Experimental results

composition	unit cell (experimental)
K3Tc2Cl8 (P3121)	a = 12.8 Å, c = 8.3 Å, 30.20 Å³ per atom
LaVO4 (P21/c)	13.91 Å³ per atom
FeCoPO4F (Cc)	11.29 Å³ per atom
CsPbF3 (Pm-3m)	a = 4.775 Å, 21.77 Å³ per atom
LaVO4 (P21/c, powder, monoclinic monazite, P21/n setting, 300 K)	b = 7.276 Å, c = 6.724 Å
In0.95Ag4.05 (Fm-3m)	a = 4.15 Å
Hg0.85Fe0.15Se (F-43m)	a = 6.022 Å
CeErS3 (Pnma, 193 K)	a = 16.489 Å, b = 3.97 Å, c = 21.127 Å, 23.05 Å³ per atom
KGaCl4 (P21/c, 297 K)	29.23 Å³ per atom
C6H7NBr2 (P21/c, 133 K)	12.32 Å³ per atom
CeVGe3 (P63/mmc, powder)	a = 6.216 Å, c = 5.665 Å
KCo2As2 (I4/mmm, ThCr2Si2-type tetragonal, 150 K)	a = 3.809 Å, c = 13.58 Å
FeB4 (Pnnm)	a = 4.579 Å, b = 5.298 Å, c = 2.999 Å, 7.28 Å³ per atom
Rb2LaNb2ClO7 (P4/mmm)	a = 3.887 Å, c = 14.91 Å, 17.33 Å³ per atom
Ce2Si7Rh15 (Pm-3m, 293 K)	a = 8.818 Å, 14.28 Å³ per atom
Li7Br3O2 (I4/mmm)	a = 4.035 Å, c = 21.61 Å, 14.66 Å³ per atom
RbMnSb (P4/nmm, powder, 9.9 K)	a = 4.717 Å
KMnF3 (Pm-3m, 190 K)	a = 4.185 Å, 14.66 Å³ per atom
ZnH14C6N2O4 (Pbcn, 295 K)	a = 12.133 Å, b = 7.787 Å, c = 10.408 Å, 9.10 Å³ per atom
Ba4Ge3S9Cl2 (P63, 293 K)	a = 9.82 Å, c = 12.054 Å, 27.96 Å³ per atom
Er2S3 (P21/m)	22.95 Å³ per atom
UNiSn (F-43m)	a = 6.385 Å, 21.69 Å³ per atom
YClO (P4/nmm)	a = 3.908 Å, c = 6.605 Å
GaFe (R-3m, powder)	a = 12.437 Å, c = 7.764 Å
V2O5 (Pmmn, 292 K)	a = 3.564 Å, b = 11.512 Å, c = 4.368 Å, 12.80 Å³ per atom
Ti (P63/mmc)	a = 2.957 Å
YFe10V2 (I4/mmm)	a = 8.49 Å, c = 4.772 Å
CsCrAs2O7 (P21/c, 293 K)	15.05 Å³ per atom
CaAuIn2 (Cmcm)	a = 4.564 Å, b = 10.748 Å, c = 7.597 Å
CsC4O4N3H2 (P21/c, 298 K)	12.92 Å³ per atom
Cu2CdGeS1.6Se2.4 (Pmn21)	a = 7.935 Å, b = 6.762 Å, c = 6.486 Å
Ce10Si8O3 (P6/mmm, 298 K)	a = 10.844 Å, c = 4.561 Å, 22.12 Å³ per atom